The band gap in Y4GaSbS9 amounts to 2.06 eV. Tl3AsS4 and Cd(LuS2)2 have band gaps of 1.8 and 2.5 eV, respectively. Consider Ba3FeS4Cl, which has a band gap of 1.65 eV.